Some typical values of the band-gap energy are 3.3 eV for Sr0.95Ti0.995Cu0.005O3, 2.96 eV for Li2Co(WO4)2, 1.89 eV for La4Se3O4 and 0.7 eV for stannous oxide.